| Material | $E_g$ (eV) |
|---|---|
| DyV2BiO8 | 2.66 |
| Sn3O4 | 2.9 |
| BiOBr0.375I0.625 | 1.76 |
| LiNb0.75Ta0.25O3 | 4.1 |